Na2SrSnS4 (R3c, 296 K) by measurement -> unit cell a = 23.838 Å, c = 7.115 Å, 24.32 Å³ per atom
Rb3CrO8 (I-42m, powder) by measurement -> unit cell a = 6.982 Å
SnPHO4 (P21/c) by measurement -> unit cell 12.88 Å³ per atom
BaPr2ZnS5 (I4/mcm) by measurement -> unit cell a = 7.872 Å, c = 13.633 Å, 23.47 Å³ per atom
Mo8P5 (Pm) by measurement -> unit cell 14.29 Å³ per atom
ErZn12 (I4/mmm) by measurement -> unit cell a = 8.85 Å, c = 5.195 Å, 15.65 Å³ per atom
EuHCl (P4/nmm, powder) by measurement -> unit cell a = 4.07 Å
SmNiSn (Pnma, powder) by measurement -> unit cell a = 7.304 Å, b = 4.509 Å, c = 7.68 Å
CoCr0.5Dy0.1Fe1.4O4 (Fd-3m) by measurement -> unit cell a = 8.372 Å
Ta0.921Sc0.079Al3 (I4/mmm) by measurement -> unit cell a = 3.845 Å, c = 8.578 Å
MoPO5 (Cc, 300 K) by measurement -> unit cell 12.23 Å³ per atom
CaFeTi2O6 (P42/nmc) by measurement -> unit cell a = 7.516 Å, c = 7.555 Å
Ce(AsRu)2 (I4/mmm, powder, 300 K) by measurement -> unit cell a = 4.17 Å, c = 10.387 Å
ZnSnH24C6Se12N6 (P-1, 223 K) by measurement -> unit cell 13.94 Å³ per atom
PbTe (Fm-3m, powder, rock salt, 15 K) by measurement -> unit cell a = 6.43 Å
C10H5F (P21/c, 180 K) by measurement -> unit cell a = 3.878 Å, b = 5.947 Å, c = 15.8 Å
Sr2F2Fe2OS2 (I4/mmm, 293 K) by measurement -> unit cell a = 4.04 Å, c = 17.998 Å
C13H4FN2S2 (P-1, 298 K) by measurement -> unit cell 12.41 Å³ per atom
N2H14NiC4O6Cl2 (P21/c, 100 K) by measurement -> unit cell 9.33 Å³ per atom
Ti3SiC2 (P63/mmc, powder, 312 MAX phase, hexagonal, 300 K) by measurement -> unit cell a = 3.067 Å, c = 17.672 Å
Pr3F2Se2TaO4 (Pnma, orthorhombic La3F2Se2NbO4 type, Pnma setting, 293 K) by measurement -> unit cell a = 11.238 Å, b = 3.952 Å, c = 17.877 Å
CeOs4P12 (Im-3) by measurement -> unit cell a = 8.063 Å
UTi2O6 (C2/m, powder, brannerite (monoclinic)) by measurement -> unit cell a = 9.812 Å, b = 3.77 Å, c = 6.925 Å
AgSbF6 (Ia-3) by measurement -> unit cell a = 9.85 Å, 14.93 Å³ per atom